| formula | unit cell, measured |
|---|---|
| Cu7PSe6 (Pna21) | a = 14.318 Å, b = 7.111 Å, c = 10.102 Å, 18.37 Å³ per atom |
| LaHSe (P63/mmc) | c = 8.004 Å |
| Fe3Ge (P63/mmc) | a = 5.175 Å, c = 4.226 Å |
| SmMnSi2 (Cmcm, powder) | a = 4.035 Å, b = 17.41 Å, c = 3.998 Å |
| TaNO (P21/c) | 10.66 Å³ per atom |
| Sm2Ti2O7 (Fd-3m, powder, cubic pyrochlore) | a = 10.227 Å |
| GdB2C2 (P4/mbm, polycrystal) | c = 3.635 Å |
| Ce2CdSe2O2 (P42/nmc, 293 K) | a = 4.032 Å, c = 18.549 Å, 21.54 Å³ per atom |